YVO3 is a semiconductor with a band gap of about 1.7 eV.

RbV3Sb5 has no band gap: it is a metal.